Experimental results

compound & method & value [1e-6 1/(K GPa)] \\
\hline
MgO (Fm-3m, powder): Pressure derivative (dα/dP at constant T) of the volume thermal expansion coefficient of MgO, with α averaged over 300-1073 K, from a linear fit to isobars at 2.6, 5.4 and 8.2 GPa. Negative means that pressure lowers the expansion. The uncertainty is 0.08e-6 1/(K GPa), and the same fit gives 4.09e-5 1/K at zero pressure & experiment & -1.04 \\